Experimental results

| compound | melting point [K], experimental |
|---|---|
| C10H12N2O4 (P-1) | 485 |
| ErPO4 (I41/amd) | 2170 |
| C10H5ClF2N2OS (P-1) | 428 |
| Cu12As4S13 (I-43m) | 938 |
| Hf11Ga10 (I4/mmm) | 1970 |
| ReB2 (P63/mmc, roughly, by thermal analysis) | 2670 |
| C3H10Cl2N2O4 (P-1) | 325 |
| RbSCN (I4/mcm) | 468 |